Values from experiment

CuPt (R-3m): Change of the order-disorder transition temperature of L1_1-ordered CuPt per kbar of applied pressure, almost linear up to 80 kbar (negative: pressure lowers it; uncertainty 0.1 degC/kbar) by measurement -> value -0.9 degC/kbar